When B10H16CO (P21/c, 143 K) is measured, the unit cell is 8.91 Å³ per atom.
When LiCu2O2 (Pnma, orthorhombic zigzag-ladder structure, Pnma setting, 300 K) is measured, the unit cell is a = 5.726 Å, b = 2.859 Å, c = 12.414 Å.
When HoAlO3 (Pnma) is measured, the unit cell is a = 5.322 Å, b = 7.374 Å, c = 5.18 Å, 10.16 Å³ per atom.
When Co(AsO2)2 (P42/mbc, 293 K) is measured, the unit cell is a = 8.345 Å, c = 5.62 Å.